Measured properties

- NaY0.95Yb0.05W2O8 (I41/a, 293 K): unit cell (experimental) a = 5.204 Å, c = 11.284 Å
- Sb2Pd5 (P63cm): unit cell (experimental) a = 7.606 Å, c = 13.863 Å, 16.54 Å³ per atom
- Y1.88Er0.1Zr0.02O3 (Ia-3, doped, cubic yttria (bixbyite)): unit cell (experimental) a = 10.599 Å
- Pu5Ir3 (I4/mcm): unit cell (experimental) a = 11.044 Å, c = 5.612 Å, 21.39 Å³ per atom